## NbB2 (P6/mmm, powder): Slope of the axial ratio c/a of Nb-deficient Nb0.93B2 with pressure, d(c/a)/dP, up to about 30 GPa; negative means c/a falls on compression (c shrinks faster than a)
Lab-measured results
value: -2.2 1e-4 1/GPa

## Os (P63/mmc, powder): Slope of the axial ratio c/a with pressure, d(c/a)/dP, between 0 and 25 GPa, from a piecewise linear fit to measured ratios (c/a = 1.57995 at zero pressure); positive means c/a rises on compression
Lab-measured results
value: 1.17 1e-4 1/GPa

## Ga2O3 (C2/m, nanostructure, 295 K): Linear compressibility of the c axis of 14 nm β-Ga2O3 nanocrystals under hydrostatic pressure at room temperature: fractional shortening per GPa (positive means the axis shrinks)
Lab-measured results
value: 9.34 1e-4 1/GPa

## Os (P63/mmc, powder): Slope of the axial ratio c/a with hydrostatic pressure between 0 and 25 GPa (c/a = 1.579933 at zero pressure; positive means c/a rises), from a linear fit to the X-ray data of Occelli et al. (2004)
Lab-measured results
value: 1.23 1e-4 1/GPa

## NbB2 (P6/mmm, powder): Slope of the axial ratio c/a of NbB2 with pressure, d(c/a)/dP, up to about 30 GPa; negative means c/a falls on compression (c shrinks faster than a)
Lab-measured results
value: -1.2 1e-4 1/GPa

## NbO2 (I41/a, powder): Linear compressibility along c of alpha-NbO2 under pressure, -(1/c) dc/dP (positive means that c shrinks)
Lab-measured results
value: 10.4 1e-4 1/GPa

## Os (P63/mmc, powder, 300 K): Slope of the axial ratio c/a with hydrostatic pressure, d(c/a)/dP, from a linear fit over 0 to 25 GPa at room temperature (c/a = 1.57993 at zero pressure); positive means c/a rises on compression
Lab-measured results
value: 1.2505 1e-4 1/GPa